The band gap is 4.2 eV for CdAl₂S₄, 2.7 eV for Cd₃PCl₃, 1.39 eV for CdTl₂SnSe₄ and 0.73 eV for LaCd₃P₃.